The forbidden gap is 3.03 eV for ZnGeGaN3, 0.68 eV for GaAs0.2Sb0.8, 2.35 eV for Ga4Pb4GeS12, 1.42 eV for GaAs, 3.1 eV for Li0.1Zn0.9Ge1.1Ga0.9N3, 0 eV for Nb3Ga, 0 eV for Mo8Ga41, 4.2 eV for CaGa2S4, 3.1 eV for Ga4SnS7 and 5.7 eV for Gd3Ga5O12.